LaN5Si3 is characterized by a band gap of 4.5 eV.

Si3N4 possesses a band gap of approximately 5.05 eV.